Tl4PbI6
Band gap: 2.35 eV

PbSeO3
Band gap: 3.17 eV

PbSnF4
Band gap: 3.5 eV

Pb2V3Se5O18
Band gap: 3.14 eV

Sb2PbO6
Band gap: 3.54 eV

CsPbPSe4
Band gap: 2.08 eV

Pb
Band gap: 0 eV

PbS0.5Se0.5
Band gap: 0.33 eV

Pb2WO5 (C2/m)
Band gap: 3.9 eV

PbTb2Te4
Band gap: 0.49 eV